Zr4Rh2O has a bandgap of 0 eV. It is a metal.

Zr2Al is a metallic conductor, and has no bandgap.

With a bandgap of approximately 2.81 eV, Ti0.95Zr0.05O2 is a semiconductor.

Pb3Zr5 is a metal (E_g = 0 eV).